How wide is the bandgap in Pb7Bi4Se13? It's 0.29 eV.

BaPb0.75Bi0.25O3 is metallic, so its bandgap is 0 eV.

For CuPbAsS3, the bandgap is about 1.33 eV.

What is the bandgap of Pb19As26S58? It is approximately 1.59 eV.